The band gap of trilithium bismuthide (0.7 eV) is narrower than that of Cu3LiSn2O6 (2.2 eV). Li2SnS3 has a band gap of approximately 2.38 eV. What is the band gap of Li2Cd3(SeO3)4? It is around 4.88 eV. Li3CuO3 possesses a band gap of about 0.88 eV. Dilithium carbonate (Li2CO3) is an insulator. Its band gap is 7.5 eV. The accepted value for the band gap of Li2In2SiSe6 is 2.54 eV. It takes approximately 9.4 eV to lift an electron across the band gap of lithium chloride (LiCl). The conduction band of Li5GaSe4 lies about 3.2 eV above its valence band. Li2BaSnS4 is a wide-gap material. Its band gap is 3.07 eV.